| Compound | E_g (eV) |
|---|---|
| Sr2Ni0.8Zn0.2TeO6 | 3.76 |
| Sr2YNbO6 | 3.9 |
| Sr3V2O8 | 3.75 |
| BaSr2Sc2Cu2S2O5 | 3.21 |